Reported measurements

composition	bulk modulus (measured) [GPa]
ZrV2O7 (Pa-3, powder)	17